| Crystal | $E_g$ (eV) |
|---|---|
| Cu6Ge6O18 | 3.47 |
| Ti0.99Cu0.01O2 | 3.08 |
| Rb2TiCu2S4 | 2.19 |
| CuNb3O8 | 1.3 |